| Compound | Eg (eV) |
|---|---|
| V₃PN | 0 |
| Cs₂NaVCl₆ | 2.64 |